How wide is the bandgap in K₃Cu₃Th₂S₇? It's 2.49 eV. BaHf0.057Zr0.943S3 has a bandgap of 1.87 eV. What is the bandgap of copper antimony disulfide? It is about 1.5 eV. What is the bandgap of PbS₃Ta? It has none, as it is a metal. Cu₂SrGeS₄ exhibits a bandgap of 2.8 eV. CuBiS₂ is a semiconductor with a bandgap of about 1.65 eV.